Al0.2Ga1.8O3 is known to have a band gap of 4.79 eV.

The band gap in (K₃I)SmB₁₂(GaS₄)₃ amounts to approximately 2.35 eV.

For URuGa, the band gap is zero.

The band gap of Ga₃Zr₅ is 0 eV, as it is metallic.

Ga₂O₃ (β)'s band gap is about 4.85 eV.

For CdGaInS₄, Eg = 2.58 eV.